Some typical values of the band gap are 1.59 eV for Cu₆GeWSe₈, 2.49 eV for Ba₂SnSe₃F₂, 0.72 eV for AgTlSe₂, 2.06 eV for Cs₂SnP₂Se₆, 0 eV for Nb₅Se₄ and 1.6 eV for Ga2.5As1.5Se1.5.